With a band gap of about 1.73 eV, HfS1.66Se0.34 is a semiconductor.

With a band gap of approximately 0.22 eV, Hf3Co(CuS4)2 is a narrow-gap material.